Table 8. Forbidden gap of some solids
Material	E_g (eV)
AsPd2	0
CaPtAs	0
MgSiAs2	1.83
GaP0.8As0.2	2.2